Measured properties

| composition | Knoop hardness [GPa], measured |
|---|---|
| AlSb (F-43m) | 4 |